| Crystal | Eg (eV) |
|---|---|
| Al0.8Ga0.2Sb | 1.49 |
| CaAl2Si2 | 0 |
| Pd2ZrAl | 0 |
| AlPtU | 0 |